Bi3Ni is a metal, with no band gap. Strontium nickel tungstate (Sr2NiWO6) exhibits a band gap of approximately 3.17 eV. Nickel orthotellurate (Ni3TeO6) is a semiconductor whose band gap is 2.6 eV. Take the band gap of Li0.031Ni0.969O to be 3.84 eV. UNi2 is a metal (Eg = 0 eV). What is the band gap of CeNi2Si2? It has none, as it is a metal. Nickel trialuminide (NiAl3) is a metallic conductor, and has no band gap. For UNi2Ga, the band gap is zero. LaMgNi4 is a metal (Eg = 0 eV). UNi2Si2 is a metallic conductor, and has no band gap.